SrAl₁₂O₁₉
Band gap: 7.6 eV

Al0.4Ga0.6Sb
Band gap: 1.16 eV

(Al0.17Ga0.83)2O3
Band gap: 4.98 eV

Ho₂Al₃Si₂
Band gap: 0 eV